Table 9. Band gap of some solids
Material	E_g (eV)
Cu2V2O7	2.2
Cu3Al2	0
Cu2ZnSn0.8Si0.2Se4	1.3
Na2CuSbS3	1.8
Cu1.93Zn0.98Si1.03Se4	2.22
Cu3TiO4	2.15
YbCu2Si2	0
CuGaS1.5Se0.5	2.29
Cu2ZnSnS0.92Se3.08	1.19
Ba3In2Cu2S2O5	1.77